For CuSm3GeS7, $E_g$ = 2.29 eV.

For Na2SrSiS4, $E_g$ = 3.87 eV.

The accepted value for the energy gap of LiBa2InS4 is 3.05 eV.

The energy gap of K3Ta2AsS11 is 2.21 eV.

Fe2GeS4's energy gap is around 1.36 eV.

Another example is La3Ge2S8I, with an energy gap of 3.1 eV.

Consider YbS, which has an energy gap of 1.0 eV.

Going from LiEuAsS3 to Nd2S3, the energy gap rises from 2.0 eV to 2.65 eV.

For SnS0.4Se1.6, $E_g$ = 1.41 eV.